Measured properties

- TlInSe2 (I4/mcm): unit cell (experimental) a = 8.064 Å, c = 6.833 Å, 27.77 Å³ per atom
- TlGaS2 (C2/c): unit cell (experimental) a = 10.299 Å, b = 10.284 Å, c = 15.175 Å
- Zn4B6SO12 (I-43m, 100 K): unit cell (experimental) a = 7.635 Å, 9.67 Å³ per atom
- Ca0.92Fe0.08O (Fm-3m): unit cell (experimental) a = 4.785 Å
- CH4N5 (P21/c, 150 K): unit cell (experimental) 9.38 Å³ per atom
- Na5BiP4O14 (P-1): unit cell (experimental) 12.68 Å³ per atom
- CeRh2As2 (P4/nmm, tetragonal CaBe2Ge2-type): unit cell (experimental) a = 4.282 Å, c = 9.848 Å
- KAsO3 (P21/c, 300 K): unit cell (experimental) 17.39 Å³ per atom
- CeAgAl3 (Cmcm, polycrystal): unit cell (experimental) a = 6.223 Å, b = 10.838 Å, c = 6.115 Å
- Ba3NdRu2O9 (C2/c): unit cell (experimental) 14.91 Å³ per atom
- Dy6RuTe2 (P-62m, powder): unit cell (experimental) c = 4.007 Å
- PAuS4 (P-1): unit cell (experimental) 26.50 Å³ per atom